Pb2Pd has a gap of 0 eV. It is a metal.

Pb0.6Ge0.4Se has a 0.4 eV gap.

Lead bismuth niobate (PbBi2Nb2O9)'s gap is 2.88 eV.

Cu2PbO2 ($E_g$ = 1.7 eV) is a semiconductor.

The gap of SrPb3 is 0 eV, as it is metallic.

Pb0.94Sn0.06Se0.94Te0.06 has a gap of approximately 0.16 eV.

Pb3Zr5 has no gap: it is a metal.

Pb2Ti4O9F2's gap is around 3.0 eV.

The conduction band of PbTb2Te4 lies about 0.49 eV above its valence band.

PMN (Pb3MgNb2O9) is known to have a gap of 3.41 eV.